Some typical values of the energy gap are 4.24 eV for C16H22Cl6F2N2Sn and 2.77 eV for Rb2PdC2.